Experimental results

Q: What unit cell has been measured for C6H9N2Cl (P-1, 296 K)?
A: 10.30 Å³ per atom.

Task: give the experimental result for CaH18C4O8Cl2 (C2/c, 293 K).
Answer: unit cell 9.49 Å³ per atom

Task: give the experimental result for PCF3 (P21/c).
Answer: unit cell 15.68 Å³ per atom

Q: What unit cell has been measured for Cu4H6C6N9Cl3O (P63/mmc, 293 K)?
A: a = 11.621 Å, c = 5.964 Å, 12.03 Å³ per atom.

Task: give the experimental result for TcH12SN5O6F (P21/c, 200 K).
Answer: unit cell 9.48 Å³ per atom

Q: What unit cell has been measured for YbMoClO4 (C2/m)?
A: a = 10.1 Å, b = 7.13 Å, c = 6.78 Å.

Q: What unit cell has been measured for SrFe2As2 (I4/mmm)?
A: a = 3.929 Å, c = 12.317 Å.

Task: give the experimental result for EuB4Ir4 (P42/n).
Answer: unit cell a = 7.622 Å, c = 3.977 Å, 12.84 Å³ per atom